By experiment, one obtains for Ba5P9 (Fdd2) a unit cell of a = 15.626 Å, b = 18.968 Å, c = 10.272 Å, 27.18 Å³ per atom.
By experiment, one obtains for PrZn (Pm-3m) a unit cell of a = 3.67 Å, 24.72 Å³ per atom.
Measurements on Li2GaPt (F-43m) yield a unit cell of a = 6.069 Å, 13.97 Å³ per atom.
By experiment, one obtains for TbGePt (Pnma) a unit cell of a = 6.978 Å, b = 4.325 Å, c = 7.546 Å, 18.98 Å³ per atom.
By experiment, one obtains for TaFeSi (Pnma, powder) a unit cell of a = 6.158 Å, b = 3.712 Å, c = 7.086 Å.
Measurements on Rb(FeAs)2 (I4/mmm) yield a unit cell of c = 14.45 Å.
By experiment, one obtains for CaCO3 (Pnma, aragonite, Pmcn setting, 300 K) a unit cell of a = 4.96 Å, b = 7.964 Å, c = 5.742 Å.
Measurements on Fe2.55Ga0.45O4 (Fd-3m, nanostructure) yield a unit cell of a = 8.375 Å.
By experiment, one obtains for MgCr1.9Rh0.1O4 (Fd-3m, cubic spinel solid solution, 300 K) a unit cell of a = 8.355 Å.
Measurements on CuAgO2 (C2/m, powder) yield a unit cell of a = 6.076 Å, b = 2.809 Å, c = 5.873 Å.
By experiment, one obtains for LiFePHO5 (P-1, 293 K) a unit cell of a = 5.351 Å, b = 7.288 Å, c = 5.117 Å.
By experiment, one obtains for CoMo2S4 (C2/m) a unit cell of 15.82 Å³ per atom.
By experiment, one obtains for Li0.10Ag0.90GaSe2 (I-42d) a unit cell of a = 5.976 Å, c = 10.855 Å.
By experiment, one obtains for Ba0.76K0.24Fe2As2 (Fmmm, 1.7 K) a unit cell of a = 5.567 Å, b = 5.545 Å, c = 13.089 Å.
Measurements on KLiZnS2 (I4/mmm) yield a unit cell of a = 3.998 Å, c = 13.262 Å.
Measurements on Mn4Ta2O9 (P-3c1, powder) yield a unit cell of a = 5.334 Å, c = 14.348 Å.
By experiment, one obtains for LaGa2Ir3 (P6/mmm, 301 K) a unit cell of a = 5.588 Å, c = 3.906 Å.
Measurements on NdSb (Fm-3m) yield a unit cell of a = 6.33 Å, 31.70 Å³ per atom.
By experiment, one obtains for TaAs (I41md, powder, tetragonal I4_1md, 80 K) a unit cell of a = 3.433 Å, c = 11.633 Å.
Measurements on Mo0.6Ta0.4Se2 (R3m, 3-layer polytype) yield a unit cell of a = 3.354 Å, c = 19.06 Å.
By experiment, one obtains for Al0.848Ge0.164Ni0.988 (Pm-3m) a unit cell of a = 2.889 Å.
Measurements on Mn2Sn (P63/mmc) yield a unit cell of a = 4.404 Å, c = 5.529 Å, 15.48 Å³ per atom.
By experiment, one obtains for CH3N2S (C2/c) a unit cell of 11.44 Å³ per atom.
By experiment, one obtains for Nd4NiMg (F-43m) a unit cell of a = 14.007 Å.
Measurements on Rh0.5Pt0.5 (Fm-3m, fcc solid solution, 300 K) yield a unit cell of a = 3.865 Å.
By experiment, one obtains for CdH8C6S2N10 (P21/c, 293 K) a unit cell of 12.19 Å³ per atom.
By experiment, one obtains for ThNi2Si2 (I4/mmm) a unit cell of a = 4.076 Å, c = 9.551 Å.
Measurements on Li2ZnSi (P-3m1) yield a unit cell of a = 4.247 Å, c = 16.448 Å, 16.06 Å³ per atom.
By experiment, one obtains for Mg0.8378Li0.1622 (P63/mmc) a unit cell of a = 3.193 Å, c = 5.13 Å.
Measurements on SmLiGe2 (Pnma, 200 K) yield a unit cell of c = 10.524 Å.
Measurements on Ca2SiO4 (P21/c) yield a unit cell of 12.32 Å³ per atom.
Measurements on MnSnPt (F-43m) yield a unit cell of a = 6.263 Å, 20.47 Å³ per atom.